Table 3. Band gap of some solids
Material	Eg (eV)
KP₁₅	1.8
Cu₂PHO₅	3.2
Ag₆Ge₁₀P₁₂	0.76
Eu₃InP₃	0.5